Table 6. Band gap of some solids
Material	Eg (eV)
trilithium nitride (Li₃N)	2.2
K0.8Ti1.73Li0.27O4	3.79
LiMgP	2.43
LiLu(MoO₄)₂	3.58
Li₂La₂Ti₃O₁₀	3.64
Li0.1Zn0.9Ge1.1Ga0.9N3	3.1
lithium hexatitanate (Li₂Ti₆O₁₃)	3.52
elemental lithium	0
Li₂PbGeS₄	2.41
Li₂BaSiSe₄	2.47